| Material | $E_g$ (eV) |
|---|---|
| zirconium silicon sulfide (ZrSiS) | 0 |
| RbCuZrS3 | 1.44 |
| zirconium dialuminide (ZrAl2) | 0 |
| Zr2SeC | 0 |